In2FeS3.6Se0.4 is characterized by a band gap of approximately 1.33 eV. RhSe2 possesses a band gap of 0.6 eV. KSc(SeO3)2 (E_g = 5.4 eV) is an insulator. For Nd4Se3O4, E_g = 1.87 eV. Cs2MgSn3Se8 is characterized by a band gap of about 1.92 eV. CsAgSe4 is known to have a band gap of 1.63 eV. Hg0.316Cd0.684Se exhibits a band gap of approximately 1.03 eV. E_g(Li3Ge3Se6) = 2.08 eV. The valence and conduction bands of MgSrSnSe4 are separated by approximately 1.8 eV. Na2GeSe3 exhibits a band gap of 2.6 eV.